Measured properties

composition	unit cell (experimental)
CuBrLaNb2O7 (Cmmm, powder, alpha, orthorhombic, 300 K)	a = 7.79 Å, b = 7.8 Å, c = 11.7 Å
BiSBr0.7Cl0.3 (Pnma)	a = 8.07 Å, b = 4.04 Å, c = 9.85 Å
TiH12C2N6F6 (Cm)	10.0 Å³ per atom
FeHC5O4 (C2/m, 293 K)	10.3 Å³ per atom
SmFe5.7Ga6.3 (Immm)	a = 5.09 Å
Mn2Sb2O7 (P3121)	a = 7.19 Å, c = 17.4 Å, 11.8 Å³ per atom
ScCuO2 (P63/mmc, 100 K)	a = 3.22 Å, c = 11.41 Å, 12.8 Å³ per atom
Sm4Ga16Co3 (P4/mmm, 293 K)	a = 6.06 Å, c = 11.15 Å, 17.8 Å³ per atom
Ca3MgSi2O8 (C2/c, 293 K)	11.8 Å³ per atom
K7SrY2B15O30 (R32, 296 K)	a = 13.11 Å, c = 15.32 Å, 13.8 Å³ per atom
CdCl2 (R-3m)	a = 3.85 Å, c = 17.48 Å
Zn0.2753Cd0.7247S (P63mc)	c = 6.59 Å
V3Si (Pm-3n)	a = 4.74 Å, 13.3 Å³ per atom
Nd2AuP2O (C2/m)	a = 15.02 Å, b = 4.21 Å, c = 9.9 Å
Li0.10MnO2 (Fd-3m, 295 K)	a = 8.04 Å
BaBiO3 (Fm-3m)	a = 8.78 Å, 16.9 Å³ per atom
Rb2NbAgS4 (Fddd)	a = 5.93 Å, b = 13.57 Å, c = 23.54 Å, 29.6 Å³ per atom
BaAl2Si3N4O4 (Cmc21, 298 K)	a = 5.77 Å, b = 13.45 Å, c = 9.48 Å, 13.1 Å³ per atom
ErVB4 (Pbam, 293 K)	a = 5.98 Å, b = 11.57 Å, c = 3.43 Å, 9.9 Å³ per atom
Eu0.2Ba0.8TiO3 (P4mm, tetragonal perovskite, 300 K)	a = 3.98 Å, c = 4 Å
CaCl2O4 (Ccce, 293 K)	a = 5.74 Å, b = 12.6 Å, c = 5.74 Å, 14.8 Å³ per atom
C34H42N6NiS4 (P-1, 296 K)	11.0 Å³ per atom
V2CoH4C4N2O6 (Pnna, 163 K)	a = 10.25 Å, b = 11.57 Å, c = 7.47 Å, 11.7 Å³ per atom
Co (P63/mmc, nanostructure, 295 K)	a = 2.51 Å, c = 4.09 Å